LaPd2As2 has a band gap of 0 eV. It is a metal. Consider arsenic triselenide, which has a band gap of around 2.1 eV. The valence and conduction bands of Ba2As2S5 are separated by 2.02 eV. What is the band gap of silver(I) arsenate (Ag3AsO4)? It is around 1.55 eV.